AgH₃C₄IN has a wider band gap (2.92 eV) than InN (0.7 eV).